C18H10Cl2O2S2
Energy gap: 2.08 eV

Lu2SiO5
Energy gap: 6.6 eV

Ca3Mn2O7
Energy gap: 1.29 eV

Sm2Ti2O7
Energy gap: 3.5 eV